| compound | refractive index, experimental |
|---|---|
| InP (F-43m, at 1000 nm) | 3.327 |
| LiB3O5 (Pna21, at 1045 nm, greatest principal value) | 1.6057 |
| MoS2 (P63/mmc, at 1550 nm, layered, uniaxial, in the basal plane) | 4.07 |
| LiAlSiO4 (R-3, at 589 nm, along c) | 1.586 |
| Al2O3 (R-3c, along c) | 1.753 |
| CdGeP2 (I-42d, at 10600 nm, along c) | 3.1517 |
| BaAl2(SiO4)2 (C2/c, at 589 nm, greatest principal value) | 1.6 |
| Rb2NiS2O14H12 (P21/c, powder, at 589 nm, greatest principal value) | 1.505 |